Zinc tin antimonide is a narrow-gap material whose bandgap is approximately 0.4 eV. BaSrZnWO6's bandgap is around 3.5 eV. Take the bandgap of Na6ZnS4 to be approximately 3.47 eV. For ZnTm2S4, $E_g$ = 3.6 eV. How wide is the bandgap in Cs2ZnGe3Se8? It's 2.31 eV. SrZnSnSe4 is a semiconductor with a bandgap of about 2.14 eV.